K₂HgSnSe₄ is a semiconductor with a bandgap of 2.01 eV.

Take the bandgap of CuGaSnSe₄ to be 1.42 eV.

KH₃(SeO₃)₂ has a bandgap of approximately 4.88 eV.

PbTe0.6Se0.35S0.05 is a narrow-gap material whose bandgap is 0.31 eV.

LiEuPSe₄ possesses a bandgap of around 2.0 eV.

What is the bandgap of TlSbSe₂? It is approximately 0.82 eV.

E_g(AgFeSe₂) = 0.23 eV.

KAg₃Se₂ is a semiconductor with a bandgap of 1.0 eV.

With a bandgap of 0.35 eV, GePb₄Se₅ is a narrow-gap material.

Ba₂GdInSe₅ is a semiconductor whose bandgap is 2.24 eV.